Measured properties

| composition | value [fraction of Pb sites (upper bound)], experimental |
|---|---|
| PbSe (Fm-3m, powder): Upper bound on the equilibrium solubility of Zn in rock-salt PbSe at 1273 K, as the fraction x of Pb replaced in Pb1-xZnxSe. The limit lies below this value, since powder of nominal x = 0.02, annealed for 48 h and water-quenched, already shows weak ZnSe X-ray peaks | 0.02 |